Manganese telluride (MnTe) has a 1.3 eV bandgap.

Cs2Cd3Te4 has a wider bandgap (2.45 eV) than ZnGaTe2 (1.2 eV).

The bandgap of TaPdTe5 is 0 eV, as it is metallic.

GaSe0.32Te0.68 has a 1.77 eV bandgap.

Bi2Te2.1Se0.9 is a narrow-gap material whose bandgap is approximately 0.33 eV.

How wide is the bandgap in dithallium tritelluride (Tl2Te3)? It's 0.7 eV.

The bandgap in Hg3Te2UCl6 amounts to 2.6 eV.

Hg0.8Cd0.2Te possesses a bandgap of 0.17 eV.

Another example is Bi2Te2S, with a bandgap of 0.22 eV.